Laboratory data

Experiment gives MnCO3 (R-3c) an elastic constant C12 of 93 GPa.
Experiment gives Cu (Fm-3m, fcc, 300 K) an elastic constant C12 of 121.6 GPa.
Experiments find that Na0.968Ca0.032Al0.968Mg0.032Si2O6 (C2/c) has an elastic constant C12 of 85 GPa.
Experiment gives Fe3O4 (Fd-3m) an elastic constant C12 of 148.3 GPa.
Experiments find that Ir (Fm-3m, 0 K) has an elastic constant C12 of 252 GPa.
Experiments find that Y3Fe5O12 (Ia-3d, 293 K) has an elastic constant C12 of 114.8 GPa.
Experiment gives CaF2 (Fm-3m, 300 K) an elastic constant C12 of 44.51 GPa.
Experiment gives ZnF2 (P42/mnm) an elastic constant C12 of 91.8 GPa.
Experiments find that CaFe(SiO3)2 (C2/c, 293 K) has an elastic constant C12 of 69 GPa.
Experiments find that KLiSO4 (P63) has an elastic constant C12 of 28.66 GPa.
Experiment gives MnSi (P213, cubic B20, 34 K) an elastic constant C12 of 84.95 GPa.
Experiments find that Y2O3 (Ia-3, 295 K) has an elastic constant C12 of 112.4 GPa.
Experiments find that NbSi2 (P6422) has an elastic constant C12 of 75.9 GPa.
Experiments find that KMgF3 (Pm-3m) has an elastic constant C12 of 43.6 GPa.
Experiments find that YNi2B2C (I4/mmm, 77 K) has an elastic constant C12 of 143.9 GPa.
Experiment gives CdSe (P63mc) an elastic constant C12 of 46.1 GPa.
Experiment gives HgTe (F-43m) an elastic constant C12 of 41.5 GPa.
Experiments find that Fe0.61Ni0.39 (Fm-3m) has an elastic constant C12 of 109 GPa.
Experiment gives FeNi (Fm-3m) an elastic constant C12 of 155 GPa.
Experiment gives CsI (Pm-3m, 4.2 K) an elastic constant C12 of 7.93 GPa.
Experiments find that Fe2CoO4 (Fd-3m) has an elastic constant C12 of 150 GPa.
Experiment gives Cr (Im-3m, 300 K) an elastic constant C12 of 67.8 GPa.
Experiment gives Fe (Im-3m, 0 K) an elastic constant C12 of 138.1 GPa.
Experiment gives ThO2 (Fm-3m, fluorite, 300 K) an elastic constant C12 of 106 GPa.